Mg2Ge0.6Si0.4 has a 0.75 eV band gap.

CaMg₂N₂ exhibits a band gap of around 3.2 eV.

The conduction band of Sr₃MgSi₂O₈ lies about 5.96 eV above its valence band.

What is the band gap of CsMgCl₃? It is approximately 8.5 eV.